| Material | Eg (eV) |
|---|---|
| PdSe2 | 0.4 |
| Ti3Se4 | 0 |
| LaS1.86Se0.14 | 2.5 |
| Ba3Sc2Cu2Se2O5 | 3.09 |
| Cu2ZnGeSe4 | 1.63 |
| Tl4GeSe4 | 1.6 |
| ZnSe0.5Te0.5 | 2.3 |
| ZnCdSe2 | 2.1 |
| NbAgSe2O7 | 3.12 |
| Se0.5Te0.5 | 0.75 |